Laboratory data

- La2Zr2O7 (Fd-3m, nanostructure): unit cell (measured) a = 10.84 Å
- CuRh2Se3.72Te0.28 (Fd-3m, cubic spinel, 300 K): unit cell (measured) a = 10.309 Å
- Cd3As2 (I41/acd, low-temperature tetragonal, ordered defect antifluorite, 100 K): unit cell (measured) a = 12.633 Å, c = 25.427 Å
- Li2BaSi (Pmmn, 295 K): unit cell (measured) a = 6.74 Å, b = 4.682 Å, c = 6.265 Å